Pd3P has no band gap: it is a metal.

The band gap of SrPd2As2 is 0 eV, as it is metallic.

PdGa5 is a metal (E_g = 0 eV).

PdSbSe is metallic, so its band gap is 0 eV.

GePdYb is a metal, with no band gap.

AsPd5 has a band gap of 0 eV. It is a metal.